Laboratory data

By experiment, one obtains for BaAgBi (P63/mmc, powder) a unit cell of a = 4.949 Å, c = 9.132 Å.
By experiment, one obtains for CeSiO4 (I41/amd, powder, 295 K) a unit cell of a = 6.944 Å, c = 6.199 Å.
By experiment, one obtains for ZnH8C2O8 (P3221, 173 K) a unit cell of a = 7.42 Å, c = 12.11 Å, 10.13 Å³ per atom.
By experiment, one obtains for SrCdB2O5 (Pbca, 296 K) a unit cell of a = 5.795 Å, b = 12.677 Å, c = 12.01 Å, 12.25 Å³ per atom.